| Crystal | E_g (eV) |
|---|---|
| Cd2Hg2Br2S2 | 2.41 |
| Tl2TeBr6 | 2.06 |
| BiOBr0.875I0.125 | 2.0 |
| CsPb2Br5 | 3.4 |
| RbBr | 7.4 |
| Cs2SnI3Br3 | 1.43 |